Ga₂GeSnSe₆ (E_g = 1.98 eV) is a semiconductor.

V₃Sn has no band gap: it is a metal.

Cu₂HgSnS₄ is a semiconductor with a band gap of 0.9 eV.

How wide is the band gap in ZnSnAs₂? It's 0.7 eV.